$E_g$(LiZnP) = 2.04 eV.

The accepted value for the band gap of InPS₄ is about 3.44 eV.

The valence and conduction bands of CdP₂ are separated by 2.02 eV.

The conduction band of GaAs0.6P0.4 lies approximately 1.91 eV above its valence band.